Laboratory data

Ba3NaOs2O9 (P63/mmc, 293 K) was studied experimentally, and its unit cell equals a = 5.886 Å, c = 14.345 Å, 14.35 Å³ per atom.